- NaGa(SiO3)2 (C2/c, 295 K): linear thermal expansion coefficient (experimental) 7.27 10⁻⁶/K
- Ti0.88Al1.12 (P4/mmm, 300 K): linear thermal expansion coefficient (experimental) 10.9 10⁻⁶/K